The accepted value for the bandgap of CsCuPSe3 is approximately 2.44 eV.

How wide is the bandgap in SnS1.88Se0.12? It's about 2.01 eV.

Ba2SnSe3F2 has a 2.49 eV bandgap.

Ba3In2O5Cu2S1.5Se0.5 ($E_g$ = 1.65 eV) is a semiconductor.

What is the bandgap of Mo6Se8? It has none, as it is a metal.

CsHgGdSe3 is characterized by a bandgap of 2.54 eV.

The bandgap in Tl2Ge2Se5 amounts to 2.0 eV.

Dy4O4Se3 ($E_g$ = 1.32 eV) is a semiconductor.

The valence and conduction bands of KHfCuSe3 are separated by about 1.3 eV.

For CsInSn2Se6, the bandgap is about 1.78 eV.